Bandgap
- Pb0.85Sn0.15Te: 0.11 eV
- TlInTe2: 0.86 eV
- Ge30P16Te8: 0.62 eV
- K2Cu2ThS4: 2.17 eV
- ThRh3: 0 eV
- RhSi3Th: 0 eV
- ThP: 0 eV
- Fe3Th7: 0 eV
- Th3N4: 1.7 eV
- Th3As4: 0.43 eV